Reported measurements

- Hf2S (P63/mmc): unit cell (lab-measured) a = 3.37 Å, c = 11.79 Å
- CoCr0.2Fe1.8O4 (Fd-3m): unit cell (lab-measured) a = 8.409 Å